| Crystal | $E_g$ (eV) |
|---|---|
| Ag0.5Ga0.5Ge0.5Se2 | 1.86 |
| disilver dimolybdate | 2.63 |
| Rb2AgPS4 | 2.6 |
| silver antimony sulfide | 1.72 |
| Ag2BaSiS4 | 2.2 |
| AgTlS2 | 1.1 |